Experimental results

Researchers measured Na3Bi (P63/mmc) and found that its unit cell is c = 9.65 Å.

When Cs3YbS3O12 (R3c) is measured, the unit cell is a = 16.04 Å, c = 9.48 Å, 18.5 Å³ per atom.

Researchers measured NdNiSn (Pnma, polycrystal) and found that its unit cell is c = 7.69 Å.

When YCoIn5 (P4/mmm) is measured, the unit cell is a = 4.55 Å, c = 7.43 Å.